The bandgap in strontium bromoiodide amounts to 5.7 eV. CsSnI₂Br is a semiconductor with a bandgap of 1.4 eV. Cesium magnesium iodide (CsMgI₃) is a wide-gap material with a bandgap of about 4.8 eV. CuTeI is a semiconductor. Its bandgap is approximately 1.4 eV. Tl₄PbI₆ ($E_g$ = 2.35 eV) is a semiconductor. Cadmium(II) iodide is a wide-gap material with a bandgap of 3.5 eV. The bandgap of C₈H₂₂N₂OBi₂I₈ (1.91 eV) is narrower than that of Pb3.0SBr1.2I2.8 (2.26 eV). It takes 1.49 eV to lift an electron across the bandgap of iridium triiodide (IrI₃). HoNiSb ($E_g$ = 0.15 eV) is a narrow-gap material.